Table 3. Forbidden gap of some solids
Material	Eg (eV)
KB3P2S10	3.49
KTaO3 (perovskite)	3.57
Kr	11.61
LaRu2	0
La2MnNiO6	1.4
La5Si3	0
LiLaMgWO6	3.7
CsZnLaTe3	2.12
LaGe	0
La4Se3O4	1.89